The band gap in CdSe amounts to around 1.74 eV. What is the band gap of Lu2EuSe4? It is approximately 1.7 eV. What is the band gap of LiH3(SeO3)2? It is 4.9 eV. With a band gap of around 2.6 eV, K3Rb3Zn4Sn3Se13 is a semiconductor. For Na4SnSe4, $E_g$ = 2.17 eV. The band gap is 2.6 eV in Na2GeSe3, against 2.4 eV in Li2BaGeSe4. Nd4Se3O4 is characterized by a band gap of about 1.87 eV. Ag2ZrF2(SeO3)2 is known to have a band gap of 3.12 eV. For GaSe0.32Te0.68, $E_g$ = 1.77 eV.